It takes around 0.4 eV to lift an electron across the band gap of osmium tetraphosphide (OsP4). Take the band gap of osmium disilicide to be approximately 1.4 eV. PrOs4As12 is a metallic conductor, and has no band gap. The conduction band of osmium monosilicide lies about 0.34 eV above its valence band. OsZrP is a metal, with no band gap. LaOs2 is a metallic conductor, and has no band gap. KTiAsO5 (Eg = 3.29 eV) is a wide-gap material. For lithium ditungstate (Li2W2O7), Eg = 4.03 eV. NaOsO3 is known to have a band gap of about 0.1 eV. Ga1.4In0.6O3 is a wide-gap material. Its band gap is 3.98 eV.